Values from experiment

[measured] CrOCl (Pmmn): unit cell = a = 3.179 Å
[measured] Li3NbO4 (I-43m, 295 K): unit cell = a = 8.412 Å, 9.30 Å³ per atom
[measured] GdPt2Sn (P63/mmc): unit cell = a = 4.532 Å, c = 9.065 Å
[measured] Co0.06Fe0.94Si (P213): unit cell = a = 4.483 Å